Values from experiment

formula & method & value [1/TPa] \\
\hline
Se (R-3m, powder, 295 K): Linear compressibility -(1/a)da/dP along the hexagonal a axis of beta-Po-type Se between 121.5 and 148 GPa (negative: a lengthens as pressure rises) & experiment & -0.29 \\
C5H5N3O (P-1, powder, 295 K): Smallest principal linear compressibility -(1/L)dL/dP of triclinic delta-pyrazinamide (axis 0.663a - 0.670b - 0.334c), fitted to X-ray data up to 1.65 GPa (positive means contraction under pressure) & experiment & 13.4 \\
Si (Fd-3m, 295 K): piezoresistance coefficient π11 (relative change of the resistivity along [100] per unit of tensile stress along [100]; positive means that it rises) of n-type silicon with 1.3e16 donors per cm3, at room temperature & experiment & -1100 \\